| compound | unit cell, measured |
|---|---|
| Na5LuW4O16 (I41/a) | a = 11.38 Å, c = 11.29 Å, 14.06 Å³ per atom |
| Sm2TeO2 (I4/mmm) | a = 3.998 Å, c = 12.655 Å |
| C8H8ClNO (Cc, 297 K) | 10.90 Å³ per atom |
| HoMnO3 (P63cm) | a = 6.141 Å, c = 11.434 Å |